The band gap of hexaindium heptasulfide is 0.64 eV.

Ga0.5In0.5As is a semiconductor. Its band gap is around 0.72 eV.